- SrSnO3 (Pnma, powder, 300 K): Lowest Sr fraction x in Sr(x)Ba(1-x)SnO3 found to keep SrSnO3's Pnma (Pbnm) octahedral tilt structure at 300 K, with x sampled in steps of 0.2: 20% Ba on the Sr site is still Pnma, while 40% Ba is Imma: value (experimental) 0.8 Sr fraction x